Take the bandgap of BaZn₂As₂ to be about 0.23 eV.

The valence and conduction bands of ZnGeAs₂ are separated by around 1.15 eV.

EuZn₂Sb₂ ($E_g$ = 0.45 eV) is a narrow-gap material.

With a bandgap of about 1.51 eV, LiZnAs is a semiconductor.